| Crystal | E_g (eV) |
|---|---|
| ErNi0.96Sb | 0.1 |
| Ba2AsSbSe5 | 1.43 |
| AgPbSbS3 | 1.5 |
| Ca2InSbO6 | 4.5 |
| CoSb3 | 0.23 |
| IrAsSb | 0.4 |